Reported measurements

- FeSb2O4 (P42/mbc): unit cell (measured) a = 8.59 Å, c = 5.92 Å, 15.6 Å³ per atom
- Mn0.4Co0.6Sb2O4 (P42/mbc, 300 K): unit cell (measured) a = 8.58 Å, c = 5.95 Å
- PbS (Fm-3m, 250 K): unit cell (measured) a = 5.93 Å, 26.1 Å³ per atom
- C4H9Cl3N5P3 (P-1, 120 K): unit cell (measured) 11.8 Å³ per atom
- (NH4)2NaCrF6 (Fm-3m): unit cell (measured) a = 8.45 Å
- KBa2Ni2F9 (R-3m, 293 K): unit cell (measured) a = 5.78 Å, c = 20.76 Å
- SmO (Fm-3m, powder): unit cell (measured) a = 4.94 Å
- Rh0.72Ir0.28Te2 (P-3m1, 300 K): unit cell (measured) a = 3.92 Å, c = 5.39 Å
- KGd(PO3)4 (P21, powder, type III monoclinic): unit cell (measured) a = 7.25 Å, b = 8.35 Å, c = 7.92 Å
- Y2AlSi2 (Immm): unit cell (measured) a = 4.05 Å, b = 5.75 Å, c = 8.66 Å, 20.2 Å³ per atom
- C7H4N (C2/c, 223 K): unit cell (measured) 10.9 Å³ per atom
- Re2C3I4O3 (C2/c): unit cell (measured) 25.5 Å³ per atom